In the laboratory, Ca2Si5N8 (Cc, powder, monoclinic, diffuse reflection spectroscopy) shows a band gap of 4.96 eV. According to lab measurements, YO0.7H1.6 (Fm-3m, film, anion-disordered fcc fluorite-type, optical transmittance) has a band gap of 2.5 eV. According to lab measurements, Y0.94Dy0.05K0.01VO4 (I41/amd, optical absorption / diffuse reflectance) has a band gap of 3.61 eV. According to lab measurements, Zn0.98Na0.02O (P63mc, film, optical transmission) has a band gap of 3.23 eV. In the laboratory, Zn0.929Sb0.071O (P63mc, film, transmittance and reflectance) shows a band gap of 3.16 eV. According to lab measurements, GaAs0.72Sb0.28 (F-43m, nanostructure, zinc blende, micro-photoluminescence, 4 K) has a band gap of 1.08 eV. According to lab measurements, MoTe2 (P63/mmc, 2H, near-infrared transmission in diamond anvil cell, 300 K) has a band gap of 0.86 eV. According to lab measurements, LiGaSe2 (Pna21, at 80 K, from the optical absorption edge, on a single crystal) has a band gap of 3.66 eV. In the laboratory, Sr2.6Bi0.267V2O8 (R-3m, UV-visible diffuse reflectance, 295 K) shows a band gap of 3.15 eV. In the laboratory, ZnOP0.02 (P63mc, nanostructure, UV-vis Tauc plot) shows a band gap of 3.31 eV. According to lab measurements, Si2Te3 (P-31c, nanostructure, layered hexagonal, reflection spectroscopy, 150 K) has a band gap of 2.35 eV. According to lab measurements, TaNO (P21/c, powder, diffuse reflectance) has a band gap of 2.4 eV. In the laboratory, HfTe5 (Cmcm, Arrhenius fit of resistance) shows a band gap of 0.02 eV. In the laboratory, SiC (R3m, 24-layer polytype, optical) shows a band gap of 2.73 eV. In the laboratory, Cd0.8Mn0.2Te (F-43m, band-edge photoluminescence (acceptor-bound exciton), 0 K) shows a band gap of 1.9 eV. In the laboratory, Zn0.978Y0.022O (P63mc, film, optical absorption edge) shows a band gap of 3.23 eV. According to lab measurements, Ba8Al2IrO14 (C2/m, monoclinic C2/m, transmission, 300 K) has a band gap of 0.7 eV. According to lab measurements, PbS (Fm-3m, powder, diffuse reflectance) has a band gap of 0.46 eV. In the laboratory, NaBiMo1.5W0.5O8 (I41/a, optical absorption) shows a band gap of 3.13 eV. According to lab measurements, SnPbO3 (Fd-3m, powder, UV-vis diffuse reflectance) has a band gap of 2.8 eV. According to lab measurements, SrTiO3 (Pm-3m, powder, UV-visible absorption onset) has a band gap of 3.14 eV. In the laboratory, CdSnAs2 (I-42d, chalcopyrite, infrared absorption) shows a band gap of 0.23 eV. According to lab measurements, Ni0.98Li0.02O (Fm-3m, doped, cubic (rock salt), UV-Vis-NIR transmittance, 300 K) has a band gap of 3.94 eV. In the laboratory, BaSnO3 (Pm-3m, film, cubic perovskite, optical transmittance) shows a band gap of 3.1 eV. In the laboratory, SnS2 (P-3m1, optical absorption, 300 K) shows a band gap of 2.14 eV. In the laboratory, NaHfCuS3 (Pnma, powder, diffuse reflectance) shows a band gap of 1.5 eV. In the laboratory, FeSb2Te (Im-3, approximate) shows a band gap of 0.27 eV. According to lab measurements, AgIn5S8 (Fd-3m, optical absorption edge, 20 K) has a band gap of 1.9 eV. In the laboratory, LiTa3(Bi2O7)2 (C2/c, UV-visible spectra) shows a band gap of 3.5 eV. According to lab measurements, Zn0.88Mn0.12Te (F-43m, photomodulated reflectance, 300 K) has a band gap of 2.32 eV. In the laboratory, BiOCl (P4/nmm, experimental value quoted from Springer Materials) shows a band gap of 3.46 eV. In the laboratory, MnTe (P63mc, film, UV-Vis absorption) shows a band gap of 2.4 eV.